zinc cyanamide (ZnCN2)
Energy gap: 4.32 eV

K2PdC2
Energy gap: 2.55 eV

molybdenum monocarbide (MoC)
Energy gap: 0 eV

C14H8S2
Energy gap: 3.25 eV

Nb2CCl2
Energy gap: 0 eV

Bi2O2NCN
Energy gap: 1.8 eV